U has no bandgap: it is a metal.

What is the bandgap of UAuCu4? It has none, as it is a metal.

URu4B4 has a bandgap of 0 eV. It is a metal.

Consider UO2, which has a bandgap of around 2.1 eV.

UPt5 is metallic, so its bandgap is 0 eV.

UGe3 is metallic, so its bandgap is 0 eV.